Ag6Ge10P12 has a band gap of around 0.76 eV.

The conduction band of Cu2GeS1.8Se1.2 lies 1.43 eV above its valence band.

Li2ZnGeSe4 is known to have a band gap of approximately 2.5 eV.

AgLa3GeS7 possesses a band gap of approximately 2.5 eV.

The band gap of URhGe is 0 eV, as it is metallic.

Hg2GeSe4 has a 1.17 eV band gap.